Sr₃Fe₂Cl₂O₅ possesses a band gap of 2.2 eV. Ba0.42Sr0.58Si2 is a semiconductor with a band gap of about 1.17 eV. The band gap is 1.86 eV in Sr₂GaO₃CuSe, against 1.0 eV in strontium hexaboride. How wide is the band gap in Sr₃Sc₂Cu₂S₂O₅? It's around 3.14 eV. Take the band gap of Sr₂CdTeO₆ to be 3.8 eV. What is the band gap of SrC₆? It has none, as it is a metal. Consider Sr₂ZnMoO₆, which has a band gap of around 2.7 eV. The valence and conduction bands of strontium chloride (SrCl₂) are separated by about 7.5 eV. SrCdSiS₄ is characterized by a band gap of approximately 3.61 eV.